Table 1. Band-gap energy of some solids
Material	$E_g$ (eV)
CuGaSe2	1.68
Cu3TaS4	2.75
KZrCuS3	1.4
Cu2Se	1.2
CuNi(CN)4	2.7
Ca3Cu2O4Cl2	1.4